The accepted value for the forbidden gap of V₂PO₅ is around 0.48 eV. For CsNbWO₆, the forbidden gap is 3.5 eV.